Bandgap
- Cd4P2Cl3: 2.21 eV
- ThPS: 0 eV
- In3As1.989P1.011: 0.7 eV
- KEuPSe4: 1.88 eV
- Zn2PN3: 3.7 eV
- LiFeP2O7: 2.58 eV
- KSrPS4: 3.92 eV
- CuP2: 1.55 eV
- Eu(CdP)2: 1.23 eV
- Eu3InP3: 0.5 eV